BaGe₃ is a metal ($E_g$ = 0 eV).

BaZr0.5Sn0.5O3 has a band gap of approximately 4.2 eV.

What is the band gap of BTO (BaTiO₃)? It is 3.22 eV.

Another example is BaPd(SeO₃)₂, with a band gap of around 2.15 eV.

Ba₅In₄Bi₅ is a metallic conductor, and has no band gap.

The band gap of Ba₂DySbO₆ is 4.52 eV.